Some typical values of the bandgap are 3.14 eV for NaNO₂, 4.1 eV for Pb₂Ge(SeO₃)₄, 3.18 eV for Ti0.993V0.007O2 and 4.73 eV for EuNbO₄.